For Nb₄Sn, the bandgap is zero. K₂Cu₂Sn₂Se₆ possesses a bandgap of about 1.04 eV. What is the bandgap of Sn2SbS1.5Se0.5I3? It is approximately 1.55 eV. CdSnP₂'s bandgap is around 1.17 eV. What is the bandgap of Mn₃Sn? It has none, as it is a metal. It takes 2.4 eV to lift an electron across the bandgap of NaInSnS₄. SnI₂ is a semiconductor whose bandgap is approximately 2.4 eV. TiSnO₃ is a semiconductor. Its bandgap is about 1.82 eV. The conduction band of NaSnP lies around 0.95 eV above its valence band. The accepted value for the bandgap of Cu₃NaSn₂O₆ is about 2.2 eV.